Lead dibromide's energy gap is around 4.23 eV.

PbO (tetragonal) is a semiconductor whose energy gap is 1.9 eV.

GePb4Se5 is a narrow-gap material whose energy gap is around 0.35 eV.

Pb2Pd(SeO3)2Cl2 exhibits an energy gap of 1.96 eV.

The accepted value for the energy gap of Pb0.6Ge0.4Se is about 0.4 eV.

Eg(Pb3.0SBr1.2I2.8) = 2.26 eV.